Al0.9In1.1Se3
Gap: 2.3 eV

AgGa0.5In0.5Se2
Gap: 1.4 eV

Ce2CoIn8
Gap: 0 eV

V3In
Gap: 0 eV

CeIn3
Gap: 0 eV

TmIn3
Gap: 0 eV